Reported measurements

- UCoC12O20 (P-1, 293 K): unit cell (experimental) 13.59 Å³ per atom
- CsTl0.9Cl3 (Fm-3m, 100 K): unit cell (experimental) a = 10.823 Å
- Mg0.8Cu0.2Ti2O5 (Cmcm): unit cell (experimental) a = 3.745 Å, b = 9.753 Å, c = 9.993 Å
- TiB (Pnma, polycrystal): unit cell (experimental) a = 6.14 Å, c = 4.57 Å
- MgGeO3 (Pbca, powder, 298 K): unit cell (experimental) a = 18.815 Å, b = 8.957 Å, c = 5.343 Å
- VB (Cmcm, 295 K): unit cell (experimental) a = 3.062 Å, b = 8.05 Å, c = 2.973 Å, 9.16 Å³ per atom
- KAlH4 (Pnma, powder, orthorhombic, Pnma setting): unit cell (experimental) a = 8.848 Å, b = 5.814 Å, c = 7.345 Å
- SmPaO4 (Fm-3m): unit cell (experimental) a = 5.422 Å
- AlBH3C5NCl8 (P21/c, 150 K): unit cell (experimental) 18.98 Å³ per atom
- Cu2MnGeSe4 (Pmn21): unit cell (experimental) a = 7.996 Å
- C8H5ClN2O6 (P-1, 93 K): unit cell (experimental) 11.34 Å³ per atom
- CsFeCl4 (Pnma): unit cell (experimental) a = 11.71 Å, b = 7.145 Å, c = 9.423 Å, 32.85 Å³ per atom
- LaAsTe (Pnma, 153 K): unit cell (experimental) a = 7.835 Å, b = 4.172 Å, c = 10.299 Å
- CeV2IO9 (Pbcm, 100 K): unit cell (experimental) a = 7.035 Å, b = 14.521 Å, c = 7.266 Å, 14.28 Å³ per atom
- CuCdInSe3 (F-43m): unit cell (experimental) a = 5.889 Å
- Mo3Ir (Pm-3n): unit cell (experimental) a = 4.968 Å
- Ba0.96Eu0.04ScO2F (Pm-3m, 100 K): unit cell (experimental) a = 4.158 Å
- C2H5O4N8 (P-1, 100 K): unit cell (experimental) 9.55 Å³ per atom
- Na2S (Fm-3m): unit cell (experimental) a = 6.547 Å, 23.39 Å³ per atom
- Ag3AsS3 (C2/c): unit cell (experimental) a = 12 Å, b = 6.26 Å, c = 17.08 Å
- YbBi2 (Cmcm, 295 K): unit cell (experimental) a = 4.618 Å, b = 17.014 Å, c = 4.414 Å
- C2H5O3Re (P21/c, 150 K): unit cell (experimental) b = 5.111 Å
- Bi2S3 (Pnma, powder): unit cell (experimental) b = 3.988 Å
- Au0.826Pd0.19Sn0.984 (P63/mmc): unit cell (experimental) a = 4.247 Å, c = 5.528 Å
- Rb3Mo2Br9 (P63/mmc): unit cell (experimental) a = 7.522 Å, c = 17.93 Å, 31.38 Å³ per atom
- C3H5O4N3 (Cc, 173 K): unit cell (experimental) 9.47 Å³ per atom
- MnS2 (Pa-3): unit cell (experimental) a = 6.097 Å, 18.89 Å³ per atom
- Cs2SrV4O12 (P4/mmm): unit cell (experimental) a = 7.916 Å, c = 5.58 Å, 18.40 Å³ per atom
- In2Bi4Pb4S13 (Pbam): unit cell (experimental) a = 21.344 Å, b = 26.494 Å, c = 4.002 Å, 24.60 Å³ per atom
- Rb3Nb2AsSe11 (Cc): unit cell (experimental) 29.12 Å³ per atom
- Li2MnO3 (C2/m, powder, monoclinic layered): unit cell (experimental) a = 4.926 Å, b = 8.512 Å, c = 5.022 Å
- Nb2Al3Pd (P63/mmc): unit cell (experimental) a = 5.099 Å, c = 8.339 Å